Table 2. Band-gap energy of some solids
Material	E_g (eV)
dineodymium trisulfide	2.65
NdNiO3	0.2
neodymium sesquiselenide (Nd2Se3)	1.6
neodymium	0